Measured properties

Experiment gives CeSI (Pbca) a unit cell of b = 14.42 Å.
Experiments find that BaCu2SnS4 (P3121, 296 K) has a unit cell of a = 6.353 Å, c = 15.788 Å.
Experiments find that SrLiBO3 (P21/c) has a unit cell of 11.64 Å³ per atom.
Experiments find that CeWClO4 (Pc, 298 K) has a unit cell of 15.78 Å³ per atom.